Reported measurements

WS2 (P63/mmc, film, 1 layer): Depth of the filled resonance of a single neutral S vacancy in monolayer WS2 below the valence band maximum (positive = below the VBM, so inside the valence band and not in the gap; ±10 meV) by measurement -> value 300 meV
MnBi (P63/mmc, 5 K): Heisenberg exchange constant J1 in ferromagnetic MnBi between nearest Mn neighbours in adjacent Mn planes (2 neighbours along c, 3.055 A); H = sum over pairs of J Si.Sj, positive favours antiparallel spins by measurement -> value 4.7 meV
SiC (P63mc, 6-layer polytype): Thermal ionisation energy of the neutral sulfur double donor (0/+) in 6H-SiC, as depth below the conduction band edge; the middle of three reported levels by measurement -> value 375 meV
C (P6/mmm, film, 5 layers, 30 K): Fermi level minus Dirac-point energy in graphene with 0.27 at.% N, about 90% of it substitutional (positive: electron doping; 0 in the undoped sample; ±10%) by measurement -> value 240 meV
SiC (P63mc, 6-layer polytype): Depth below the conduction-band edge of the deepest of the oxygen-related shallow donor levels in O-implanted 6H-SiC (the donors span 129 to 360 meV, and get shallower on annealing at 1650-1800 degC); dilute O, lattice site not determined by measurement -> value 360 meV
Cr2WO6 (P42/mnm, powder): Heisenberg exchange constant j between nearest Cr spins (S = 3/2) in the two planes of one bilayer, about 3.6 Å apart, fitted to the measured susceptibility; positive means ferromagnetic by measurement -> value 0.12 meV
GaAs (F-43m, 6 K): Hole binding energy of the neutral Cu acceptor on a Ga site in GaAs, i.e. height of the (0/-) level above the valence-band maximum (positive = above), dilute Cu, at 6 K by measurement -> value 157.8 meV
InP (F-43m): Ionization energy of the acceptor formed by Cd on an In site in InP: its level lies this far above the valence-band maximum (dilute doping) by measurement -> value 56 meV
InP (F-43m, film): Largest decrease of the fundamental band gap, relative to InP, in InNxP1-x films made by N ion implantation (positive means a smaller gap). It was found in the most N-rich films; implanted doses went up to x = 0.048, and the N fraction actually alloyed was only estimated, from a band anticrossing model, as above 0.01 by measurement -> value 180 meV
CdTe (F-43m): Ionisation energy of the Na acceptor in CdTe at trace doping: depth of its level above the valence-band maximum (positive means inside the gap), from conduction-band-to-acceptor luminescence by measurement -> value 58.8 meV
CrB2 (P6/mmm, 5 K): Exchange constant times spin, J1*S, between nearest Cr neighbours in the (0001) plane (2.97 A apart), from measured magnons of the cycloidal state; H = sum of J Si.Sj, positive favours antiparallel spins; uncertainty 1.62 meV by measurement -> value 40.52 meV
InN (P63mc, film): Mg acceptor level in InN, height above the valence band maximum (approximate), from the shift of the Mg-related emission below the band-to-band emission by measurement -> value 60 meV